| Material | E_g (eV) |
|---|---|
| Dy₄Ti(SeO)₄ | 0.31 |
| La₃LuSe₆ | 1.26 |
| gallium selenide | 2.05 |
| LaOCuSe | 2.8 |